Values from experiment

Experiments find that EuZnSn (Pnma, at 4.2 K, by Mössbauer spectroscopy, for Eu) has a hyperfine field of 23.4 T.
Experiment gives EuRhAl4Si2 (P4/mmm, at 4.2 K, by Mössbauer spectroscopy, for Eu) a hyperfine field of 30.2 T.
Experiment gives NdMnSbO (P4/nmm, roughly, a transferred field at the ¹²¹Sb nucleus, at 4.2 K, by Mössbauer spectroscopy, on a powder, for Sb) a hyperfine field of 8 T.
Experiment gives EuCo2P2 (I4/mmm, at 1.6 K, by zero-field NMR, on a powder, for Co) a hyperfine field of 1.13 T.
Experiments find that LaFeAsO (P4/nmm, in the orthorhombic phase that forms on cooling, at a low temperature, by Mössbauer spectroscopy, on a powder, for Fe) has a hyperfine field of 4.86 T.
Experiments find that FeHO2 (Cmc21, roughly, the upper limit of a distribution of fields, at 4.2 K, by Mössbauer spectroscopy, on powders, for Fe) has a hyperfine field of 46 T.
Experiment gives CeFeAsO (P4/nmm, in an orthorhombic distortion of the structure, at 12 K, by Mössbauer spectroscopy, on a polycrystal, for Fe) a hyperfine field of 5.6 T.
Experiments find that LaTiO3 (Pnma, at 1.5 K, by nuclear magnetic resonance, on a powder, for Ti) has a hyperfine field of 9.2 T.